Uranium monoantimonide is a metal ($E_g$ = 0 eV). Going from Ba₃SnSb₂Se₈ to caesium antimonide (Cs₃Sb), the forbidden gap rises from 0.97 eV to 1.6 eV. Cu2.95SbSe4's forbidden gap is 0.29 eV.